Reported measurements

Task: give the experimental result for Ba2Mg(BO2)6 (R-3).
Answer: unit cell a = 7.094 Å, c = 16.721 Å

Q: What unit cell has been measured for Ti5.032Si2.592Al0.376 (P63/mcm)?
A: a = 7.47 Å, c = 5.161 Å.

Task: give the experimental result for ScC8O5 (P21/c, 100 K).
Answer: unit cell 15.01 Å³ per atom

Q: What unit cell has been measured for BaErAgS3 (C2/m)?
A: 24.02 Å³ per atom.

Task: give the experimental result for Bi2Te1.6S1.4 (R-3m, tetradymite, rhombohedral, hexagonal setting, 293 K).
Answer: unit cell a = 4.196 Å, c = 29.44 Å

Q: What unit cell has been measured for C5H4ClCuN (P21/c, 293 K)?
A: 11.51 Å³ per atom.

Q: What unit cell has been measured for Ca2Y0.99Eu0.01SbO6 (P21/c)?
A: a = 5.589 Å, b = 5.802 Å.

Q: What unit cell has been measured for Er5Zr3Ni16As12 (P-62m, 293 K)?
A: a = 12.651 Å, c = 3.82 Å, 14.71 Å³ per atom.

Task: give the experimental result for Na2FeCoF7 (C2/c, 293 K).
Answer: unit cell 12.75 Å³ per atom

Task: give the experimental result for BaHf0.64Zr0.36S3 (Pnma).
Answer: unit cell a = 7.033 Å, b = 9.929 Å, c = 7.016 Å

Q: What unit cell has been measured for Ba2MnB6O12 (R-3)?
A: a = 7.11 Å, c = 16.949 Å, 11.78 Å³ per atom.

Q: What unit cell has been measured for HoRh4B4 (I41/acd)?
A: a = 7.452 Å, c = 14.862 Å.